Laboratory data

composition & method & value [kHz] \\
\hline
NaF (Fm-3m): Magnitude of the 23Na quadrupole coupling e2qQ/h (sign undetermined, ±10 kHz, axially symmetric) at the (0,0,2)-type Na sites, one lattice constant along a cube axis from a substitutional Li+ ion in NaF. It reflects the local lattice distortion and is zero in the perfect crystal & experiment & 856 \\